The accepted value for the gap of K0.8Ti1.73Li0.27O4 is approximately 3.79 eV.

The gap in K2V3O8 amounts to approximately 0.5 eV.

The accepted value for the gap of K2Hg6S7 is about 1.51 eV.

K2Sn2S8 exhibits a gap of about 2.16 eV.

K2HgSnSe4 is a semiconductor with a gap of 2.01 eV.

The conduction band of K7NbAs4 lies approximately 1.8 eV above its valence band.